## Ba2CoCu2(SO)2 (I4/mmm, powder, 298 K): Cu vacancies formed natively: refined Cu-site occupancy (1 means no vacancies) of Ba2CoO2Cu2S2 made from a stoichiometric mixture, which leaves a little elemental Cu; it corresponds to Ba2CoO2Cu1.95S2
Measured results
value: 0.975 fraction of Cu sites occupied